| composition | value [Co fraction x in Mn1-xCoxPt3], measured |
|---|---|
| CoPt3 (Pm-3m): Approximate Co fraction x at which the ferromagnetic Curie temperature of ordered Mn1-xCoxPt3 is lowest: replacing Co by Mn lowers the Curie temperature until about half of the Co is replaced, and more Mn raises it again (alloys with x = 0.25, 0.4, 0.5, 0.6 and 0.75 measured) | 0.5 |